Cs3Sb1.86Bi0.14Cl9
Energy gap: 2.88 eV

TlBiS2
Energy gap: 0.4 eV

Ba2TbBiO6
Energy gap: 0.92 eV

BiTeI
Energy gap: 0.38 eV

BiOBr0.375I0.625
Energy gap: 1.76 eV

GeSbBiTe4
Energy gap: 0.2 eV

Bi1.5Sb0.5Te1.7Se1.3
Energy gap: 0.24 eV

CsBi2
Energy gap: 0 eV

Bi4MoWO12
Energy gap: 2.59 eV

BiPdTe
Energy gap: 0 eV